Consider TlInTe2, which has a band gap of approximately 0.86 eV.

InTl is metallic, so its band gap is 0 eV.

Tl2Hg3Te4 (E_g = 0.9 eV) is a semiconductor.

Tl2TeI6 exhibits a band gap of approximately 1.47 eV.